The conduction band of Na₂CaV₄O₁₂ lies 2.92 eV above its valence band.

NaAsS₂ ($E_g$ = 2.23 eV) is a semiconductor.

The energy gap in Na₂Ga₂SnS₆ amounts to about 2.29 eV.

The valence and conduction bands of Cs₂NaVCl₆ are separated by around 2.64 eV.